Going from AlH3 to Cu6Si6O24H12, the band gap rises from 3.72 eV to 3.8 eV.

YH3 has a 2.45 eV band gap.

How wide is the band gap in C4H19Cs19Hg7N4Se19? It's 2.1 eV.